ThSO has a 2.22 eV forbidden gap. Consider sodium bismuthate(V) (NaBiO3), which has a forbidden gap of 2.6 eV. Sr0.95La0.05TiO3 and RbSc(SeO3)2 have forbidden gaps of 3.02 and 4.9 eV, respectively. PrZnAsO's forbidden gap is 1.9 eV. Consider Ca2Ge7O16, which has a forbidden gap of approximately 5.5 eV. Take the forbidden gap of Sr3SiO to be 0.84 eV. CrFeO3 and Y2Ta2O5N2 have forbidden gaps of 1.67 and 2.2 eV, respectively. How wide is the forbidden gap in Lu0.5Yb0.5VO4? It's approximately 3.66 eV.